| Material | $E_g$ (eV) |
|---|---|
| Y2NiMnO6 | 1.68 |
| YVO4 | 3.7 |
| Cs2NaYI6 | 3.65 |
| Y4Ti(SeO)4 | 0.32 |